ZnCe6Si2S14 and Na6ZnSe4 have gaps of 1.8 and 3.0 eV, respectively.